RbNpCuS3 (Cmcm, 100 K) | experimental | unit cell a = 3.962 Å, b = 14.372 Å, c = 10.223 Å
GdV6Sn6 (P6/mmm) | experimental | unit cell a = 5.54 Å, c = 9.205 Å
CsGa3 (I-4m2) | experimental | unit cell a = 6.393 Å, c = 15.829 Å, 26.96 Å³ per atom
YbAl2Ge2 (P-3m1, 293 K) | experimental | unit cell a = 4.179 Å, c = 7.069 Å, 21.38 Å³ per atom
YbCoO3 (Pnma) | experimental | unit cell a = 5.415 Å, b = 7.307 Å, c = 5.086 Å, 10.06 Å³ per atom
YbAl2Si2 (P-3m1, powder) | experimental | unit cell a = 4.156 Å, c = 6.914 Å
Cu2ZnSn0.2Ge0.8Se4 (I-4) | experimental | unit cell a = 5.628 Å
Eu2C(NO)2 (P-3m1, powder) | experimental | unit cell a = 3.805 Å, c = 8.252 Å
PH3O4 (P21/c) | experimental | unit cell 10.14 Å³ per atom
RbSb (P21/c, 293 K) | experimental | unit cell a = 7.357 Å, b = 7.134 Å, c = 13.793 Å
Ti0.932Al0.068 (P63/mmc) | experimental | unit cell a = 2.935 Å, c = 4.677 Å
Hf5CuSn3 (P63/mcm, powder) | experimental | unit cell a = 8.51 Å